Q: What unit cell has been measured for BiSbO4 (C2/c, powder)?
A: c = 5.47 Å.

Task: give the experimental result for Mg3P2 (Ia-3).
Answer: unit cell a = 12.01 Å, 21.7 Å³ per atom

Q: What unit cell has been measured for Na3AsS4 (P-421c, powder, 298 K)?
A: a = 7.04 Å, c = 7.14 Å.

Q: What unit cell has been measured for Mn0.3Zn0.7TiO3 (R-3)?
A: a = 5.09 Å, c = 14.03 Å.

Task: give the experimental result for Fe0.6Co0.4As2 (Pnnm).
Answer: unit cell b = 5.98 Å, c = 2.94 Å

Q: What unit cell has been measured for LaVO4 (P21/c, 293 K)?
A: 13.9 Å³ per atom.

Q: What unit cell has been measured for EuFe0.25Ru1.75As2 (I4/mmm)?
A: a = 4.15 Å, c = 10.86 Å.

Task: give the experimental result for NaZnMoHO5 (Pnma).
Answer: unit cell a = 7.85 Å, b = 6.15 Å, c = 9.29 Å, 12.5 Å³ per atom

Task: give the experimental result for Ca3Cu8Sn4 (P63mc).
Answer: unit cell a = 9.12 Å, c = 7.73 Å

Task: give the experimental result for C7H5FO3 (P21/c, 120 K).
Answer: unit cell b = 5.21 Å

Q: What unit cell has been measured for Ca3Ru2O7 (Cmc21, 295 K)?
A: a = 19.57 Å.

Q: What unit cell has been measured for H13C6NO4 (P2/c, 298 K)?
A: 9.7 Å³ per atom.

Task: give the experimental result for RbReSO3 (P21/c).
Answer: unit cell 21.7 Å³ per atom

Task: give the experimental result for Pd(PbCl3)2 (P21/c).
Answer: unit cell a = 9.04 Å, b = 6.22 Å, c = 8.16 Å

Task: give the experimental result for SrFe2Se2O (Pmmn, powder, 10 K).
Answer: unit cell a = 3.99 Å

Q: What unit cell has been measured for LiCoPO4 (Pnma, powder, olivine)?
A: a = 10.2 Å, b = 5.92 Å, c = 4.7 Å.

Task: give the experimental result for Sr0.9955Pr0.003Ti0.6Zr0.4O3 (I4/mcm).
Answer: unit cell a = 5.63 Å, c = 7.96 Å

Q: What unit cell has been measured for C4H4S (P-1, 173 K)?
A: 10.9 Å³ per atom.

Task: give the experimental result for SnPSe3 (P21/c).
Answer: unit cell b = 7.67 Å

Q: What unit cell has been measured for Al5C3N (P63mc)?
A: a = 3.28 Å, c = 21.55 Å, 11.2 Å³ per atom.

Q: What unit cell has been measured for ErAl3 (Pm-3m, 295 K)?
A: a = 4.21 Å.

Q: What unit cell has been measured for BH3NF3 (Pbca)?
A: a = 8.11 Å, b = 9.31 Å, c = 8.22 Å, 9.7 Å³ per atom.

Task: give the experimental result for Ca4Al6O13 (I-43m, powder).
Answer: unit cell a = 8.82 Å

Task: give the experimental result for VH10C2S2O12F6 (P21/m, 295 K).
Answer: unit cell 11.6 Å³ per atom